YLF (LiYF₄)
Band gap: 10.3 eV

Li0.5Zn0.5Ge1.5Ga0.5N3
Band gap: 3.27 eV

LiSi₂N₃
Band gap: 6.4 eV

Li₂SnS₃
Band gap: 2.38 eV

lithium zinc phosphide
Band gap: 2.04 eV

lithium peroxide (Li₂O₂)
Band gap: 3.0 eV

lithium iron(III) pyrophosphate (LiFeP₂O₇)
Band gap: 2.58 eV

LiMgBi
Band gap: 0.4 eV

dilithium tetraborate (Li₂B₄O₇)
Band gap: 10.1 eV

Rb₂LiVO₄
Band gap: 3.8 eV